| Compound | Band-gap energy (eV) |
|---|---|
| VMoO₅ | 1.6 |
| Bi₂Mo₂O₉ | 3.1 |
| Dy₂Mo₂O₇ | 0.17 |
| MoWS₄ | 1.4 |